Reported measurements

formula	Poisson's ratio (experimental)
NaBr (Fm-3m)	0.264
Ti5C2N3 (Fm-3m, 298 K)	0.212